| Compound | Energy gap (eV) |
|---|---|
| CaF2 | 12.0 |
| NbO2F | 3.2 |
| LaS0.813Se0.187F | 2.53 |
| LaS0.513Se0.487F | 2.35 |